ZnEuGeS4 is a semiconductor. Its gap is 2.26 eV.

The gap of Zn0.88Mn0.12Te is about 2.32 eV.

It takes around 3.4 eV to lift an electron across the gap of K2ZnSe2.

The valence and conduction bands of Zn0.97Cd0.03Se are separated by 2.66 eV.

Cs3ZnI5 possesses a gap of 4.33 eV.

With a gap of around 2.65 eV, ZnHg3S2Cl4 is a semiconductor.